Some typical values of the forbidden gap are 0 eV for iron hemiboride (Fe2B), 0 eV for PuB2C, 0.28 eV for YMoB4 and 0 eV for scandium diboride (ScB2).